Pt0.5Ni0.5
Band gap: 0 eV

TiNi2Sn
Band gap: 0 eV

ThNi5
Band gap: 0 eV

cesium nickel chloride
Band gap: 3.51 eV

CeNi2
Band gap: 0 eV

nickel
Band gap: 0 eV